For CsBa₂Nb₃O₁₀, the bandgap is about 3.25 eV. What is the bandgap of Nb₃Be? It has none, as it is a metal. What is the bandgap of niobium ditelluride? It has none, as it is a metal. Niobium(IV) selenide (NbSe₂) is metallic, so its bandgap is 0 eV.